HgBi2S4 possesses a bandgap of 1.41 eV.

Consider Pb2.8SBr1.8I1.9, which has a bandgap of about 2.29 eV.